Some typical values of the band gap are 2.5 eV for Li2CdGeSe4, 1.83 eV for CaFeSeO (Pnma), 1.37 eV for Ba2As1.25Bi0.75Se5 and 1.15 eV for Ga2Se0.3Te2.7.